composition & method & unit cell \\
\hline
C5H5AgClN5O4 (P-1, 113 K) & experiment & 10.72 Å³ per atom \\